For zinc metavanadate (ZnV2O6), Eg = 2.09 eV.

V3Sb2 has no bandgap: it is a metal.

The bandgap of V3Ni is 0 eV, as it is metallic.

Consider potassium metavanadate, which has a bandgap of 3.1 eV.